Band gap
- BaTaO2N: 1.8 eV
- BaCuSF: 3.2 eV
- Ba2GdSbO6: 4.46 eV
- BaV2SeO8: 2.13 eV
- BaPd(SeO3)2: 2.15 eV
- Ba2FeSbS5: 0.95 eV
- BaFe2Al9: 0 eV
- BaZn(SeO3)2: 3.8 eV
- BaZn2As2: 0.23 eV
- BaFe2Se3: 0.25 eV